Measured properties

formula, source, unit cell
"EuIr3Ge7 (R-3c, powder)", lab-measured, "a = 7.884 Å, c = 20.758 Å"
Ag3TeIO4 (P21/c), lab-measured, 17.17 Å³ per atom
"KMnPO4 (P-1, 295 K)", lab-measured, "a = 5.481 Å, b = 8.627 Å, c = 8.886 Å"
Fe0.98Te0.7Se0.3 (P4/nmm), lab-measured, c = 6.127 Å
"LaSnRh (P-62m, powder)", lab-measured, "a = 7.487 Å, c = 4.222 Å"
"Cu4CoGe2S7 (C2, 296 K)", lab-measured, b = 5.34 Å
"TiPd (Pmma, powder)", lab-measured, a = 4.55 Å
"SrNiO3 (P63/mmc, powder)", lab-measured, "a = 5.354 Å, c = 4.856 Å"
Nb2.836Pt1.164 (Pm-3n), lab-measured, a = 5.141 Å
"CeC8O6F4 (C2/c, 298 K)", lab-measured, 15.84 Å³ per atom
"Ag2O (Pn-3m, powder, 15 K)", lab-measured, a = 4.745 Å
"Ho5Ni2In4 (Pbam, powder, 300 K)", lab-measured, a = 7.886 Å